GaF3's gap is about 9.8 eV.

The gap of LiYF4 (10.3 eV) is narrower than that of CaF2 (12.0 eV).

Sr2SnS3F2 is a wide-gap material with a gap of about 3.06 eV.

How wide is the gap in Cd2NF? It's 2.48 eV.

Eu2O3 has a 4.3 eV gap.